Table 9. Band-gap energy of some solids
Material	E_g (eV)
magnesium silicon diphosphide (MgSiP2)	2.03
magnesium nickel hydride (Mg2NiH4)	1.68
Mg2PN3	5.0
Mg2Ge0.6Si0.4	0.75
MgZn	0
Mg3Sb1.1Bi0.9	0.24